composition	value (measured) [%]
BiSeI (Pnma, powder): Approximate increase in unit-cell volume across the whole Sb(1-x)Bi(x)SeI solid solution, from SbSeI (x = 0) to BiSeI (x = 1). Positive means BiSeI is the larger, so Sb on the Bi site shrinks the cell; b and c change linearly with composition while a stays nearly constant (Pnma)	3.4
Si (Fd-3m, film): Amount (up to) by which the lattice contraction of Si1-yCy with substitutional carbon, for y below 0.012, exceeds that of Vegard's rule between Si and diamond (positive means the lattice is smaller than the linear interpolation, a negative deviation)	30
YTaO4 (C2/c, powder, C2/c setting): Size (unsigned) of the relative change in a of the authors' I2/a cell (not the C2/c setting) on replacing all Ta by Nb, from YTaO4 to YNbO4; the change is nearly linear in Nb content	0.344
Tl (P63/mmc, powder, 295 K): Relative volume change of Tl at the pressure-driven hcp to fcc transition near 3.5 GPa at room temperature (negative: fcc is denser)	-0.5
Fe(SbS2)2 (Pnma): Shortening of the longest Sb2-S2 contact across the Sb lone-pair space (4.257 A at ambient pressure) between 0 and 7.41 GPa hydrostatic pressure; positive means shorter	10.55
ThO2 (Fm-3m): Decrease in volume of ThO2 on going from fluorite to cotunnite (Pnma) at the pressure-induced transition (positive means the Pnma phase is smaller)	6.1
CoPt (P4/mmm, nanostructure): Degree of L1_0 chemical order, from the X-ray (110) superlattice intensity, in 4 nm CoPt particles with a nominal 20% of the Co replaced by Sb: 34.76 ± 8.04%, up from 16.36 ± 5.52% in undoped particles given the same 1000 °C anneal and furnace cooling. The order is limited by diffusion and is not an equilibrium value	34.76
ZnSiP2 (I-42d, powder, 295 K): Volume contraction (positive: volume falls) of ZnSiP2 on going from the chalcopyrite to the cation-disordered rock-salt phase, at 27.6 GPa and room temperature	19.1